For CsCdDySe3, Eg = 2.57 eV.

Mo4Ru2Se8 is a semiconductor whose bandgap is 1.3 eV.

Ba2Mo15Se19 is a metal, with no bandgap.

Eu4O4Se3's bandgap is 1.26 eV.